CuSe2Cl exhibits a band gap of around 1.45 eV. For Cs2In2Cl6, Eg = 3.0 eV. TiOCl is known to have a band gap of 1.8 eV. Eg(Ag6PS5Cl) = 2.01 eV. Consider LaBi2ClO4, which has a band gap of 2.79 eV. CuTe2Cl is a semiconductor with a band gap of around 1.2 eV.